The valence and conduction bands of beryllium selenide are separated by around 4.2 eV. Be₂₂W has no band gap: it is a metal. Cd0.9Be0.1Te ($E_g$ = 1.72 eV) is a semiconductor. Another example is beryllium orthosilicate (Be₂SiO₄), with a band gap of approximately 8.5 eV. Cd0.97Be0.03Te is known to have a band gap of 1.61 eV. MoBe₁₂ has a band gap of 0 eV. It is a metal. RuBe₂ is metallic, so its band gap is 0 eV. Uranium beryllide (UBe₁₃) is a metal, with no band gap. Beryllium telluride (BeTe) is a semiconductor. Its band gap is about 2.8 eV. CsBe₂BO₃F₂ is an insulator whose band gap is 8.23 eV.